Another example is CuBiSeCl2, with an energy gap of approximately 1.33 eV.

The valence and conduction bands of Cs3Bi are separated by 0.5 eV.